Measured properties

RbP(HO2)2 (P21/m): Approximate upper limit of Rb on the alkali site for which (Cs,Rb)H2PO4 stays a monoclinic P21/m solid solution at ambient temperature; Cs-free RbH2PO4 is tetragonal there by measurement -> value 80 at.% Rb